K6CdTe4
Band gap: 2.51 eV

samarium monotelluride
Band gap: 0.63 eV

NaSbTe2
Band gap: 0.47 eV

tellurium(VI) oxide (TeO3)
Band gap: 3.25 eV

Sb1.97Cr0.03Te3
Band gap: 0.17 eV

Cd0.99Be0.01Te
Band gap: 1.53 eV